Gd3WO6Cl3 is known to have a band gap of around 3.65 eV.

GdRh3B has a band gap of 0 eV. It is a metal.

For GdAl3(BO3)4, $E_g$ = 7.08 eV.

It takes approximately 1.8 eV to lift an electron across the band gap of LaGdCuO4.

GdCo9Si4 is a metal, with no band gap.

Consider GdScS3, which has a band gap of around 2.1 eV.